Table 9. Forbidden gap of some solids
Material	$E_g$ (eV)
Ag₃AuTe₂	0.58
K₂TeI₆	1.38
Pd1.25Te2	0
ZnCd₄Te₅	1.64
CsZnLaTe₃	2.12
Cs₂TeBr₄I₂	1.73